| Crystal | $E_g$ (eV) |
|---|---|
| indium(III) fluoride | 8.2 |
| hexaindium heptasulfide (In₆S₇) | 0.64 |
| InSn | 0 |
| NaIn₅S₈ | 2.4 |
| AgIn0.95Sn0.05O2 | 2.05 |
| In₃GaAs₄ | 0.57 |
| InRh₂U₂ | 0 |
| NaInS1.5Se0.5 | 2.89 |
| thallium indium sulfide | 2.2 |
| thallium indium telluride | 0.86 |